What is the band gap of AgAs2La? It has none, as it is a metal. Lanthanum nickel carbide (LaNiC2) has no band gap: it is a metal. With a band gap of 2.28 eV, LaFS0.25Se0.75 is a semiconductor. LaIrP is a metallic conductor, and has no band gap. LaGaS2O has a 3.0 eV band gap. For LaSi5, the band gap is zero. For lanthanum tritelluride, the band gap is zero. For La3In, the band gap is zero. Lanthanum tristannide (LaSn3) is a metal (E_g = 0 eV). For KLaTiO4, E_g = 4.09 eV.